Laboratory data

compound	value (experimental) [% of Fe sites]
SrFeO3 (Pm-3m, powder): Approximate solubility limit of V on the Fe site of SrFeO3-δ made in air: SrFe0.9V0.1O3-δ is a single-phase cubic perovskite, while 15% and 20% V give Sr3(VO4)2 as a second phase	10